Pr5Si3
Bandgap: 0 eV

Pr2Ru2O7
Bandgap: 0.25 eV

PrPt2B2C
Bandgap: 0 eV

PrScO3
Bandgap: 4.74 eV